$E_g$(Cs2NaBiCl6) = 3.42 eV. The conduction band of Cs2KBiCl6 lies 3.35 eV above its valence band.